The band gap is 4.09 eV for MgSn(OH)6, 1.7 eV for Cs4HgSe4HO0.5, 2.28 eV for CuH3C4IN and 6.18 eV for CH4N2O.